Experimental results

[measured] Fe7SiO10 (P21/m): unit cell = 10.59 Å³ per atom
[measured] C9H4Cl3IO (C2/c, 296 K): unit cell = a = 31.1 Å, b = 5.381 Å, c = 13.861 Å